It takes 4.88 eV to lift an electron across the band gap of PbCl2.

TlPbI3 possesses a band gap of about 2.3 eV.

PbSbO2Br possesses a band gap of 2.67 eV.

PbI2 is a semiconductor whose band gap is around 2.32 eV.

Pb0.97Ge0.03Se has a 0.25 eV band gap.

What is the band gap of Pb0.8Sn0.2S? It is about 1.22 eV.

Pb2Se2O7 has a wider band gap (3.49 eV) than Pb0.97Sn0.03Se (0.24 eV).

For PbSnS3, the band gap is about 1.05 eV.

CsPbPSe4 is a semiconductor whose band gap is approximately 2.08 eV.